How wide is the energy gap in Na2Ca2(CO3)3? It's 6.05 eV. Nb2CS2 is a metal (E_g = 0 eV). KHgC4 has no energy gap: it is a metal. For B4C, the energy gap is approximately 2.09 eV. U2PtC2 is a metal (E_g = 0 eV). MnC2(SN)2's energy gap is about 4.2 eV.